Reported measurements

- C26H16 (P-1, 123 K): unit cell (experimental) a = 6.292 Å, b = 7.673 Å, c = 16.424 Å
- Sr2Co(OH)6 (P21/c, 298 K): unit cell (experimental) a = 5.764 Å
- ZnSe (F-43m, film): unit cell (experimental) a = 5.658 Å
- HoB4 (P4/mbm, powder, 295 K): unit cell (experimental) a = 7.087 Å, c = 4.006 Å
- C4H4BrO (P21/c, 298 K): unit cell (experimental) 12.14 Å³ per atom
- Ba5Ru2ClO9 (Cmc21): unit cell (experimental) a = 5.932 Å, b = 10.275 Å, c = 18.018 Å, 16.15 Å³ per atom
- BaCr2As2 (I4/mmm, ThCr2Si2-type tetragonal): unit cell (experimental) c = 13.632 Å
- Ba2HN (R-3m, 293 K): unit cell (experimental) a = 4.026 Å, c = 20.493 Å, 23.97 Å³ per atom
- WOF4 (C2/m): unit cell (experimental) 14.86 Å³ per atom
- Tm5Pd2In4 (Pbam, polycrystal, 295 K): unit cell (experimental) a = 7.925 Å, b = 17.929 Å
- B11SeCl11 (P21, 120 K): unit cell (experimental) 20.80 Å³ per atom
- Sr3MoN4 (Pbca): unit cell (experimental) a = 9.737 Å, b = 11.511 Å, c = 10.438 Å, 18.28 Å³ per atom
- C12H2AgBr2N4 (P-1, 110 K): unit cell (experimental) 13.69 Å³ per atom
- C8H10BrN3O2 (Cc, 100 K): unit cell (experimental) 9.86 Å³ per atom
- Al6.72Cu2.13Ni5.14 (Pm-3m): unit cell (experimental) a = 2.901 Å
- BiH16C4Br5N2 (Aea2, 90 K): unit cell (experimental) a = 18.246 Å, b = 22.432 Å, c = 7.892 Å, 14.42 Å³ per atom
- GdSb (Fm-3m, rocksalt): unit cell (experimental) a = 6.219 Å
- LaNi2P2 (I4/mmm, 295 K): unit cell (experimental) a = 4.007 Å, c = 9.632 Å
- Ca4Si2O7F2 (P21/c): unit cell (experimental) 13.38 Å³ per atom
- CsNaNbOF5 (Pbcn, 153 K): unit cell (experimental) a = 8.316 Å, b = 13.318 Å, c = 11.131 Å, 17.12 Å³ per atom
- NpCuPO (P4/nmm, 100 K): unit cell (experimental) a = 3.773 Å
- SrF2 (Fm-3m, powder): unit cell (experimental) a = 5.801 Å
- C14H18CoN2O5 (P1, 296 K): unit cell (experimental) 10.21 Å³ per atom
- SiH13C4SNO2 (P21, 150 K): unit cell (experimental) 9.91 Å³ per atom